CdGa2Se4
Bandgap: 2.43 eV

Sb2Se3
Bandgap: 1.2 eV

Tl2SnSe3
Bandgap: 1.3 eV

Sn4Se3S
Bandgap: 0.94 eV